- K2CuH12Se2O14 (P21/c, 85 K): unit cell (measured) 11.05 Å³ per atom
- Yb2Cu4As3 (P-62m): unit cell (measured) a = 13.307 Å, c = 4.009 Å, 17.08 Å³ per atom
- CaFe2As2 (I4/mmm, tetragonal ThCr2Si2-type, 300 K): unit cell (measured) a = 3.879 Å, c = 11.74 Å
- Ni2In (P63/mmc, powder): unit cell (measured) c = 5.163 Å
- KTlCl4 (I41/a): unit cell (measured) a = 6.892 Å, c = 15.327 Å, 30.33 Å³ per atom
- Zn3N2 (Ia-3, powder, anti-bixbyite cubic): unit cell (measured) a = 9.769 Å
- CdSnO3 (Pnma, powder): unit cell (measured) a = 5.575 Å, b = 7.871 Å, c = 5.459 Å
- YFeO3 (Pnma, powder): unit cell (measured) a = 5.603 Å, b = 7.641 Å, c = 5.296 Å